The accepted value for the band gap of SrCdSnSe4 is 1.54 eV. What is the band gap of CaSe? It is 3.85 eV. AgGaSiSe4 is a semiconductor with a band gap of approximately 2.63 eV. It takes 1.63 eV to lift an electron across the band gap of Ba2GaSe4. The band gap of KPAuSe3 is around 1.93 eV. Cu2GeS1.8Se1.2's band gap is approximately 1.43 eV. CuIn3Se5 is characterized by a band gap of 1.21 eV. HgGa2Se4 is characterized by a band gap of 1.95 eV. K2Cu2Sn2Se6 is known to have a band gap of 1.04 eV. BaCuSeF is known to have a band gap of 3.0 eV.